Li2CoSn3S8 is a semiconductor whose band gap is 1.36 eV. How wide is the band gap in Li2MnO3? It's 2.17 eV. The conduction band of LiNiPO4 lies about 5.1 eV above its valence band. Li2PdO3 is known to have a band gap of around 2.29 eV. Li2BaSiSe4 is a semiconductor. Its band gap is approximately 2.47 eV. For C6Li, the band gap is zero.